Ir4Lu5Si10 has a forbidden gap of 0 eV. It is a metal. Ir2Lu is a metal (E_g = 0 eV). IrSb2 has a 0.98 eV forbidden gap. What is the forbidden gap of EuIr2? It has none, as it is a metal. Going from SrIr4In2Ge4 to Ir6In32S21, the forbidden gap rises from 0.25 eV to 1.48 eV.